Q: What formation enthalpy has been measured for Pu5Si3 (I4/mcm, polycrystal, 298 K)?
A: -416 kJ/mol.

Q: What formation enthalpy has been measured for FeSe2 (Pnnm, give or take 0.052, at 298 K)?
A: -109 kJ/mol.